Laboratory data

- Pd3Pb (Pm-3m): unit cell (measured) a = 4.036 Å
- MgTe (P63mc): unit cell (measured) a = 4.54 Å, c = 7.395 Å